| formula | value [m/s], measured |
|---|---|
| Ba(FeAs)2 (I4/mmm, film, 9.1 nm, 160 K): Longitudinal sound speed along c in a 9.1 nm (001) film on LiF, higher than the 3120 m/s of a 62.4 nm film; the authors attribute the stiffening to interface strain | 3323 |
| ScAuSn (F-43m): Mean sound velocity (long-wavelength acoustic phonons) with all of the Sc replaced by Lu, half-Heusler LuAuSn; down from 2906 m/s in ScAuSn | 2217 |